Measured properties

By experiment, one obtains for Na3HoCl6 (P21/c, 293 K) a unit cell of 25.39 Å³ per atom.
Measurements on HfGe2 (Cmcm, polycrystal) yield a unit cell of b = 14.885 Å.
By experiment, one obtains for PdSe1.23Te0.77 (C2/c, 295 K) a unit cell of a = 11.245 Å, b = 4.188 Å, c = 6.811 Å.
By experiment, one obtains for KC3O4N3 (C2/m, 93 K) a unit cell of 12.27 Å³ per atom.
Measurements on LiMnPO4 (Pnma, powder, olivine, Pnma setting) yield a unit cell of b = 4.75 Å, c = 6.101 Å.
By experiment, one obtains for ThPb3 (Pm-3m) a unit cell of a = 4.856 Å.
Measurements on LiNi0.45Al0.05Co0.5O2 (R-3m) yield a unit cell of a = 2.842 Å, c = 14.132 Å.
By experiment, one obtains for C8H7CoNO5 (P-1, 293 K) a unit cell of 9.56 Å³ per atom.